Table 3. Band gap of some solids
Material	$E_g$ (eV)
CuAl0.5Ga0.5O2	2.84
Rh₂Ga₉	0
Ga0.832In0.168As0.134Sb0.866	0.56
ZnGa₆Pb₅S₁₅	2.32
Cu2Ga2.4ZnS5.6	2.3
ThGa₄Co	0
LiGa0.55In0.45Te2	1.84
CePd₂Ga	0
GaFeO₃	2.7
Y₃GaO₆	5.49